Scandium monosulfide is a metal ($E_g$ = 0 eV). $E_g$(Pb4(BO3)2SO4) = 3.65 eV. Consider SnS1.7Se0.3, which has a forbidden gap of approximately 1.87 eV. Consider erbium sesquisulfide, which has a forbidden gap of approximately 2.58 eV. The forbidden gap in CsYSiS4 amounts to approximately 3.8 eV. Bismuth disulfide is a semiconductor with a forbidden gap of 1.1 eV. Calcium thioaluminate (CaAl2S4) possesses a forbidden gap of approximately 4.63 eV. KSbS2 is a semiconductor. Its forbidden gap is 1.67 eV. The forbidden gap of LiMo6S8 is 0 eV, as it is metallic. What is the forbidden gap of BaHf0.54Zr0.46S3? It is about 1.94 eV.